What is the bandgap of Ca5MnPb3? It has none, as it is a metal. CaAs3 is a narrow-gap material whose bandgap is 0.17 eV. The valence and conduction bands of RbCaF3 are separated by about 10.9 eV. How wide is the bandgap in Ca3GeO? It's 0.8 eV.